The valence and conduction bands of C4H10N2O4 are separated by 5.1 eV. YB2C2 is a metal, with no band gap. Zinc cyanamide is a wide-gap material whose band gap is 4.32 eV. The band gap of benzene (C6H6) is around 8.0 eV. KSrCO3F has a band gap of around 6.36 eV. Consider silver(I) carbonate (Ag2CO3), which has a band gap of 2.5 eV.